LiBaF3 is an insulator with a band gap of approximately 9.8 eV. The band gap in LaSF amounts to around 2.8 eV. It takes about 2.53 eV to lift an electron across the band gap of GdSF. InF3 (E_g = 8.2 eV) is an insulator. Hg3NbF6 is a metal, with no band gap. How wide is the band gap in BaSF? It's approximately 2.7 eV.